compound, source, unit cell
"NaScS2 (R-3m, powder)", measured, c = 19.744 Å